It takes 3.0 eV to lift an electron across the forbidden gap of Ba3GeS5. Cu2ZnGeSe4 exhibits a forbidden gap of 1.63 eV. Ag2GeTe3 is known to have a forbidden gap of 0.25 eV. V11Ge8 is a metallic conductor, and has no forbidden gap. For Ge2Sb2Te5, $E_g$ = 0.5 eV. Mo3Ge has no forbidden gap: it is a metal.